Lu0.5Sc0.5FeO3
Energy gap: 1.75 eV

Gd2SeO2
Energy gap: 3.6 eV

BiOIO3
Energy gap: 3.2 eV

Sr2Ni0.2Zn0.8TeO6
Energy gap: 4.05 eV